Another example is Sr5Nb4O15, with a bandgap of 4.04 eV. Another example is Sr2GeSe4, with a bandgap of 2.0 eV. SrBi2Ta2O9 is known to have a bandgap of 4.0 eV. Sr2SnS3F2 is a wide-gap material whose bandgap is about 3.06 eV. Sr3V2O8 has a 3.75 eV bandgap. Li3SrMnN3 has a bandgap of around 1.11 eV. The bandgap in Sr(ZnSb)2 amounts to approximately 0.27 eV. Sr2SiS4 is a wide-gap material. Its bandgap is 4.35 eV. SrBiClO2 is known to have a bandgap of 3.5 eV. The bandgap in Sr2CeIrO6 amounts to approximately 0.3 eV.